Silver(I) sulfate (Ag₂SO₄) has a bandgap of 3.86 eV.

For LuFe₂O₄, the bandgap is about 0.5 eV.

The accepted value for the bandgap of Bi₂O₃ (α) is around 2.85 eV.

How wide is the bandgap in Li0.016Ni0.984O? It's approximately 3.85 eV.